Ba2FeSbS5 has a 0.95 eV energy gap.

CuInS1.2Se0.8 is characterized by an energy gap of approximately 1.16 eV.

NaSnAsS4 is a semiconductor with an energy gap of approximately 2.17 eV.

The conduction band of Mg(ScS2)2 lies approximately 3.0 eV above its valence band.